CePdIn has a forbidden gap of 0 eV. It is a metal.

The forbidden gap of CeFe2Al10 is 0.06 eV.

The forbidden gap of cerium nitride (CeN) is 0 eV, as it is metallic.

Cd(LuS2)2 is characterized by a forbidden gap of 2.5 eV.

CdIn2Se2S2 has a 1.95 eV forbidden gap.

The accepted value for the forbidden gap of Li2CdSnSe4 is 2.2 eV.

For Cu2CdGeS2.4Se1.6, Eg = 1.75 eV.

Cd0.95Mn0.05Te exhibits a forbidden gap of 1.66 eV.

The forbidden gap in Eu(CdP)2 amounts to 1.23 eV.

With a forbidden gap of around 1.74 eV, cadmium(II) selenide is a semiconductor.